For InSb2Se4Br, $E_g$ = 1.35 eV. How wide is the gap in Nb3Br8? It's about 0.37 eV. Another example is KZn2BO3Br2, with a gap of approximately 5.93 eV. The conduction band of BiBr lies 0.22 eV above its valence band. KBr ($E_g$ = 7.4 eV) is an insulator. What is the gap of TlPb2Br0.5I4.5? It is about 2.39 eV. CsPb2Cl0.93Br4.07 and DyOBr have gaps of 3.88 and 5.41 eV, respectively. Cs3Bi0.4Sb1.6Br9 is known to have a gap of 2.47 eV. The accepted value for the gap of BiI0.3Br0.7 is 0.2 eV.